Reported measurements

Experiment gives Gd2SeO2 (P-3m1, powder) a band gap of 3.6 eV.